What is the energy gap of Ba3Ta2Se9? It is 1.6 eV. How wide is the energy gap in CsCu5Se3? It's approximately 1.4 eV. Another example is Hg3Se2Br2, with an energy gap of 2.22 eV. K2Mg0.5Zn2.5Se4 is a wide-gap material with an energy gap of approximately 3.06 eV.